Table 8. Band gap of some solids
Material	Eg (eV)
CsCdInTe3	1.78
Ga0.2In0.8Sb	0.23
Cs2InAgBr6	2.36
PbIn6Te10	1.08
Ga0.6In0.4Sb	0.4
indium monobromide (InBr)	2.13
PrAg2In	0
In0.821Ga0.179As	0.54
cesium sodium indium chloride	4.9
In2Se3 (R3m)	1.35